| Compound | Band gap (eV) |
|---|---|
| sodium nitrite | 3.14 |
| Na₂FeH₄C₅(N₂O)₃ | 2.45 |